EuErCuSe₃
Energy gap: 1.79 eV

CeErS₃
Energy gap: 1.3 eV